Reported measurements

## CeBN2 (P-1)
Experimental results
unit cell: 12.31 Å³ per atom

## C6H9N3O2 (P21, 298 K)
Experimental results
unit cell: a = 5.17 Å, b = 7.388 Å, c = 9.472 Å

## Hg3AsClO4 (P213)
Experimental results
unit cell: a = 8.379 Å, 16.34 Å³ per atom

## Th2N2S (P-3m1)
Experimental results
unit cell: a = 4.008 Å, c = 6.92 Å

## Mg5Si2H4O10 (P21/c)
Experimental results
unit cell: 8.76 Å³ per atom

## K9U6BiO24 (Pm-3m)
Experimental results
unit cell: a = 8.631 Å, 16.07 Å³ per atom

## NdRu4Sb12 (Im-3)
Experimental results
unit cell: a = 9.264 Å

## Sr2NiO3Cl (P4/nmm, powder, 4 K)
Experimental results
unit cell: a = 3.839 Å, c = 14.364 Å

## NiSi (Pmmn, powder)
Experimental results
unit cell: a = 3.027 Å

## Hf0.2Zr0.8B2 (P6/mmm, 82.9% dense)
Experimental results
unit cell: a = 3.154 Å, c = 3.505 Å

## C8H8N2Na2O14U (P-1, 100 K)
Experimental results
unit cell: 10.46 Å³ per atom

## K2PtC6N6 (P-31m, 296 K)
Experimental results
unit cell: a = 7.393 Å, c = 6.661 Å, 21.02 Å³ per atom

## Mg2SiO4 (Pnma, 296 K)
Experimental results
unit cell: c = 4.753 Å

## Sm6Ni(GeS7)2 (P63, 296 K)
Experimental results
unit cell: a = 9.964 Å, c = 5.744 Å

## K3GaP3O9N (P213, cubic Na3Al(PO3)3N type, 293 K)
Experimental results
unit cell: a = 9.731 Å

## BaCo2As1.8V0.2O8 (R-3, trigonal honeycomb, 213 K)
Experimental results
unit cell: a = 5.018 Å, c = 23.266 Å

## BaWO4 (I41/a, powder)
Experimental results
unit cell: a = 5.615 Å, c = 12.733 Å

## Au0.15Cu0.15Te0.7 (Pm-3m)
Experimental results
unit cell: a = 3 Å

## C4H4N6S2 (C2/c, 293 K)
Experimental results
unit cell: a = 14.052 Å, b = 6.404 Å, c = 9.928 Å

## Ca2GePd3 (R-3m)
Experimental results
unit cell: a = 5.619 Å, c = 12.167 Å

## CsCdSb (P4/nmm, 100 K)
Experimental results
unit cell: a = 4.888 Å

## B5H6C2 (P21/c, 120 K)
Experimental results
unit cell: 9.74 Å³ per atom

## La2O2S (P-3m1, powder)
Experimental results
unit cell: c = 6.947 Å

## Cu2Ag2O3 (I41/amd)
Experimental results
unit cell: a = 5.886 Å, c = 10.687 Å, 13.22 Å³ per atom